Experimental results

- Ce7Ni4.73Ge3.27In6 (P6/m): unit cell (experimental) a = 11.385 Å, c = 4.212 Å
- Sr2Co(OH)6 (P21/c, 298 K): unit cell (experimental) b = 6.135 Å
- GeS (Pnma): unit cell (experimental) a = 10.481 Å, b = 3.646 Å, c = 4.299 Å, 20.54 Å³ per atom
- V8Ga41 (R-3): unit cell (experimental) a = 13.935 Å, c = 14.883 Å, 17.03 Å³ per atom